The band gap of uranium digermanide (UGe2) is 0 eV, as it is metallic.

For La2NiGe3, the band gap is zero.